Experiment gives Te (P3121) an elastic constant C14 of 12 GPa.
Experiments find that YAl3(BO3)4 (R32, 295 K) has an elastic constant C14 of -23.5 GPa.
Experiment gives MgCO3 (R-3c) an elastic constant C14 of 19.8 GPa.
Experiment gives GaPO4 (P3121) an elastic constant C14 of 3.9 GPa.
Experiments find that Se (P3121) has an elastic constant C14 of 6.9 GPa.